Values from experiment

- BaF2 (Fm-3m): Piezo-optic constant q44 at 1.15 um: the change in inverse optical permittivity (1/n^2) along a [111] uniaxial stress minus that across it, per unit stress, tension positive. Positive means that tension along [111] lowers the index along the axis relative to the transverse one: n_par - n_perp = -(n^3/2) q44 stress: value (experimental) 0.95 1e-12 Pa^-1